The forbidden gap is 6.6 eV for BaSi₂O₂N₂, 3.3 eV for BaBi₂Nb₂O₉, 2.1 eV for Cu₂O, 4.28 eV for MgTa₂O₆, 2.58 eV for YCuOSe, 3.72 eV for DyVO₄, 4.36 eV for Ga1.8In0.2O3, 5.0 eV for Nd₂Hf₂O₇, 3.55 eV for CoGa₂O₄ and 4.9 eV for Gd₂Sn₂O₇.